Laboratory data

Mo (Im-3m, film, 295 K) | measured | work function 4.6 eV
Cs3Sb (Fm-3m, film) | measured | work function 1.7 eV
V3Si (Pm-3n, surface, (001) face, A15 (beta-tungsten structure)) | measured | work function 4.4 eV
MoS2 (P63/mmc, monolayer) | measured | work function 4.47 eV
Au (Fm-3m, film) | measured | work function 5.15 eV
CsPbBr3 (Pnma, film, orthorhombic perovskite) | measured | work function 4.93 eV
SnO2 (P42/mnm, nanostructure) | measured | work function 4.4 eV
GaSe (P-6m2) | measured | work function 5.2 eV
C (P63/mmc, monolayer, graphene monolayer) | measured | work function 4.4 eV
Ag (Fm-3m, surface, fcc) | measured | work function 4.403 eV
CH3NH3SnBr3 (Pm-3m, film) | measured | work function 4.56 eV
C (P63/mmc, monolayer, epitaxial graphene on buffer layer) | measured | work function 4.28 eV
Er (P63/mmc, polycrystal) | measured | work function 3.25 eV
SiIr (Pnma) | measured | work function 5.08 eV
BiTeBr (P3m1, surface, (001) face, 300 K) | measured | work function 6 eV
Pt (Fm-3m, (111) face) | measured | work function 6.08 eV
C (P63/mmc, few layer, 2 layers, bilayer graphene on H-terminated SiC) | measured | work function 4.92 eV
Au (Fm-3m, surface, (111) face, fcc) | measured | work function 5.54 eV
Ge (Fd-3m) | measured | work function 4.78 eV
La0.6Sr0.4B6 (Pm-3m) | measured | work function 2.573 eV
TiPt3 (Pm-3m, (111) face) | measured | work function 5.02 eV
WS2 (P63/mmc, monolayer) | measured | work function 4.9 eV
TaC (Fm-3m, (001) face) | measured | work function 4.3 eV